Some typical values of the band gap are 1.7 eV for Eu₃S₄, 1.8 eV for EuSe, 1.97 eV for HgEuGeSe₄, 2.0 eV for LiEuAsS₃, 0 eV for Eu, 1.09 eV for EuZrS₃, 2.5 eV for Eu₂SiO₄, 2.0 eV for EuTe, 2.54 eV for Li₂EuGeS₄ and 1.1 eV for EuGa₂Te₄.